K₂TiCu₂S₄ is known to have a band gap of about 2.04 eV. Rb₆(PS₅)(P₂S₁₀) is known to have a band gap of around 2.3 eV. Cd₄GeS₆ has a wider band gap (2.52 eV) than PbS (0.41 eV). HgIn₂S₄ has a band gap of around 2.0 eV. It takes 1.07 eV to lift an electron across the band gap of TiS₃. The valence and conduction bands of SrCdSiS₄ are separated by about 3.61 eV. PbS0.5Se0.5 is a narrow-gap material whose band gap is about 0.33 eV. Ce₃Cl(SiS₄)₂ possesses a band gap of approximately 2.77 eV. CuSnCrS₄ is known to have a band gap of about 0.9 eV.